Table 3. Band gap of some solids
Material	E_g (eV)
UIn3	0
UIr	0
UCo2Ge2	0
UAl3	0
UAu2Si2	0
Hg3Te2UCl6	2.6